C5H5ON3 (P-1, 122 K) was studied experimentally, and its unit cell equals 9.62 Å³ per atom.